composition	value (lab-measured) [GPa]
Cs3Bi2Br9 (P-3m1, powder, trigonal (I) to trigonal (II), 300 K): first isostructural transition, Trigonal(I) to Trigonal(II)	0.9
BaTe (Fm-3m): Initial slope -V dP/dV (zero-pressure bulk modulus) of the compression curve of rock-salt BaTe (goes with dB/dP = 7.4)	29.4